Nd2Sn2O7 is a wide-gap material. Its gap is 3.5 eV.

Ba3SnSb2Se8 has a gap of approximately 0.97 eV.

The gap of Cu4SnS4 (0.92 eV) is narrower than that of Li2ZnSnS4 (2.87 eV).

The conduction band of SnIn4S8 lies approximately 2.0 eV above its valence band.

Ge0.914Sn0.086 is characterized by a gap of 0.59 eV.